Na0.78Co0.5Mn0.333Ni0.167O2 (P63/mmc, powder, P2-type layered, hexagonal) by measurement -> unit cell a = 2.839 Å, c = 11.07 Å